How wide is the forbidden gap in PdSe? It's around 0.2 eV. For Pb₂P₂Se₆, the forbidden gap is 1.88 eV. KBiSe₂ (alloy) is a semiconductor with a forbidden gap of 0.84 eV. The forbidden gap in Na₂MnGe₂Se₆ amounts to about 1.93 eV.